formula	value (experimental) [muB per Ir atom]
Co (P63/mmc): Induced 5d orbital magnetic moment (orbital part only, not spin or total) on an Ir atom in Co with 5 at.% Ir; negative means antiparallel to the host's magnetisation	-0.067
Co (Fm-3m): Slope of the mean magnetic moment per atom of fcc Co-Ir alloys with Ir atomic fraction, i.e. the change in total moment for each Co atom replaced by Ir (negative means Ir lowers the moment)	-2.95